Experimental results

composition & method & Néel temperature [K] \\
\hline
PuRh3 (Pm-3m, by magnetic susceptibility) & experiment & 6.6 \\
InPdU (P-62m, with a ferromagnetic component below 7 K) & experiment & 20 \\
FeCO3 (R-3c, by Mössbauer spectroscopy) & experiment & 38.3 \\
Sr2CuWO6 (I4/m, by muon spin rotation, on a polycrystal) & experiment & 24 \\
Na8Cu5O10 (Cm, by magnetic susceptibility, on a powder) & experiment & 23 \\
Cr2NiS4 (C2/m, by neutron diffraction, on a powder) & experiment & 180 \\
VCrMoO7 (P-1, of the Cr moments, from the heat capacity, on a pressed pellet, for Cr) & experiment & 26.5 \\
Sr3NiRhO6 (R-3c, roughly, by muon spin rotation, on a polycrystal) & experiment & 50 \\
CeFeAsO (P4/nmm, of the Fe moments, in the orthorhombic phase that forms around 150 K, from the electrical resistivity, on a single crystal, for Fe) & experiment & 142 \\
Ba2LaRuO6 (C2/m) & experiment & 29 \\
MnN (Fm-3m, roughly, where the cubic crystal turns tetragonal on cooling, on a slightly nitrogen-poor sample) & experiment & 660 \\
CeAs (Fm-3m, by neutron diffraction) & experiment & 8.5 \\
Sr3ZnRhO6 (R-3c, by muon spin relaxation, on a powder) & experiment & 16 \\
TbScSb (P4/nmm, by neutron diffraction) & experiment & 66 \\
Cu2H3ClO3 (Pnma, on a mineral crystal) & experiment & 9 \\
MnO2 (P42/mnm, by muon spin rotation, on a polycrystal) & experiment & 92.7 \\